Experiment gives PbF2 (Fm-3m) a unit cell of a = 5.939 Å.
Experiments find that BH5C6O2F2 (P21/c, 100 K) has a unit cell of 9.84 Å³ per atom.